| Material | $E_g$ (eV) |
|---|---|
| Cs4MnSb2Cl12 | 2.98 |
| CsNiCl3 | 3.51 |